Some typical values of the band gap are 0 eV for CdCNi3, 1.82 eV for Zn0.11Cd0.89Se, 2.45 eV for Cu2CdSiS4 and 0.26 eV for CdSnAs2.